By experiment, one obtains for Y (P63/mmc, 295 K) an elastic constant C33 of 76.9 GPa.
Measurements on NbSe2 (P63/mmc) yield an elastic constant C33 of 52 GPa.
Measurements on CdS (P63mc) yield an elastic constant C33 of 93.97 GPa.
By experiment, one obtains for ZrSiO4 (I41/amd, zircon, 293 K) an elastic constant C33 of 500.4 GPa.